formula, source, Debye temperature [K]
"CuInTe2 (I-42d, calorimetric)", experimental, 191
"CsBr (Pm-3m, elastic)", experimental, 149
La (Fm-3m), experimental, 140
"ZrN0.935 (Fm-3m, elastic)", experimental, 711